Forbidden gap
- CsYSiS₄: 3.8 eV
- Rb₄GeP₄S₁₂: 3.0 eV
- Hf₃Co(CuS₄)₂: 0.22 eV
- CuInS₂: 1.53 eV
- Sr₂Sb₂S₃O₂: 2.44 eV
- PbS0.5Se0.5: 0.33 eV
- Pb₁₄As₆S₂₃: 1.38 eV
- KThCuS₃: 2.95 eV
- Ge₂SeS: 1.28 eV
- KB₃P₂S₁₀: 3.49 eV